{"formula": "Zr9Ni11 (I4/m, polycrystal)", "source": "experimental", "unit cell": "a = 9.88 Å, c = 6.61 Å"}
{"formula": "Ta3Sb (Pm-3n)", "source": "experimental", "unit cell": "a = 5.26 Å, 18.2 Å³ per atom"}
{"formula": "Nd2SO6 (I222, 300 K)", "source": "experimental", "unit cell": "a = 4.12 Å, b = 4.22 Å, c = 13.35 Å, 12.9 Å³ per atom"}
{"formula": "ScF3 (Pm-3m, 300 K)", "source": "experimental", "unit cell": "a = 4.02 Å"}
{"formula": "Na0.50Mn0.5Co0.5O2 (P63/mmc, P2-type layered, 300 K)", "source": "experimental", "unit cell": "a = 2.82 Å, c = 11.21 Å"}
{"formula": "Ba3Te4O11 (P-1)", "source": "experimental", "unit cell": "18.2 Å³ per atom"}
{"formula": "RbMnCuS2 (I4/mmm)", "source": "experimental", "unit cell": "c = 13.62 Å"}
{"formula": "NiV2O6 (P-1, powder)", "source": "experimental", "unit cell": "a = 4.79 Å, b = 7.16 Å, c = 8.82 Å"}